What is the band gap of AgCNO? It is 4.0 eV. LaBrC is metallic, so its band gap is 0 eV. Mo3C2 is a metal ($E_g$ = 0 eV). Zinc cyanamide (ZnCN2) ($E_g$ = 4.32 eV) is a wide-gap material. For H4Pb3C4Br4O4, $E_g$ = 3.71 eV. The conduction band of EuC4O4 lies around 2.64 eV above its valence band. PrPt2B2C is a metal ($E_g$ = 0 eV). Thorium sesquicarbide is a metal, with no band gap. Al5C3N is a semiconductor. Its band gap is around 2.2 eV. The band gap of lanthanum sesquicarbide (La2C3) is 0 eV, as it is metallic.